Li3Sb (Fm-3m, between Li₃Sb and Li₂Sb, at room temperature, from plateaus in the voltage curve, for Li) | experimental | electrode voltage 0.95 V